In3As1.989P1.011 has a 0.7 eV band gap. Take the band gap of PtAs2 to be 0.5 eV. How wide is the band gap in RhAs2? It's 1.15 eV. NaAsSe2 is characterized by a band gap of about 1.87 eV.